| Material | Eg (eV) |
|---|---|
| C22H18NPCuI | 2.3 |
| AgIO4 | 1.69 |